The valence and conduction bands of CsBe₂BO₃F₂ are separated by 8.23 eV.

LaBe₁₃ has a band gap of 0 eV. It is a metal.

OsBe₂ is a metal, with no band gap.

The band gap of titanium diberyllide is 0 eV, as it is metallic.

The accepted value for the band gap of NH₄Be₂BO₃F₂ is 8.12 eV.

The band gap of Cd0.95Be0.05Te (1.64 eV) is narrower than that of beryllium sulphide (BeS) (5.5 eV).

KBe₂BO₃F₂ has a 8.43 eV band gap.

The valence and conduction bands of Ba₂AsSbSe₅ are separated by around 1.43 eV.

Ba₃Ta₂Se₉'s band gap is 1.6 eV.